For Zn0.51Ga0.49N0.49O0.51, the band gap is about 2.65 eV. What is the band gap of AgCNO? It is 4.0 eV. For Zn0.24Ga0.76N0.76O0.24, the band gap is 2.78 eV. Th3N4 is known to have a band gap of approximately 1.7 eV. Consider CuTaN2, which has a band gap of approximately 1.5 eV. Another example is CaZn2N2, with a band gap of approximately 1.9 eV. V2GeN has a band gap of 0 eV. It is a metal. For BaTaO2N, the band gap is about 1.8 eV. The conduction band of InN lies approximately 0.7 eV above its valence band. Consider CaTaO2N, which has a band gap of 2.4 eV.